Dy3GaS6 is characterized by a band gap of around 2.8 eV. Consider DyNbO4, which has a band gap of around 4.93 eV. DyBi has no band gap: it is a metal. The band gap of Cu0.7Zn0.3 is 0 eV, as it is metallic. UCu2Ge2 has a band gap of 0 eV. It is a metal. Take the band gap of Na3CuSnSe4 to be 2.07 eV.